Laboratory data

- NaV(SiO3)2 (C2/c): unit cell (experimental) a = 9.634 Å, b = 8.741 Å, c = 5.296 Å
- EuCo2As2 (I4/mmm, ThCr2Si2 type, 293 K): unit cell (experimental) a = 3.929 Å, c = 11.512 Å
- RbNa2B6BrO10 (Pnma, 296 K): unit cell (experimental) a = 12.769 Å, b = 9.611 Å, c = 8.39 Å, 12.87 Å³ per atom
- YbZn2Sb2 (P-3m1): unit cell (experimental) a = 4.446 Å, c = 7.426 Å